Values from experiment

compound	value (lab-measured) [MPa]
C10H22 (P-1, 288.15 K): Pressure at which liquid n-decane freezes at 288.15 K, that is, the hydrostatic pressure that raises the crystal's melting point to 288.15 K	240